RuAs2 is a semiconductor whose gap is 0.8 eV.

The gap in RuSi amounts to about 0.26 eV.

RuS1.90 ($E_g$ = 1.25 eV) is a semiconductor.

Cr5Ru3 is metallic, so its gap is 0 eV.

For URu4B4, the gap is zero.

Si4P4Ru is a semiconductor whose gap is 1.9 eV.